With a band gap of around 3.53 eV, Cs2AgBr2I is a wide-gap material.

Cs2AgTlCl6 is a semiconductor whose band gap is 1.96 eV.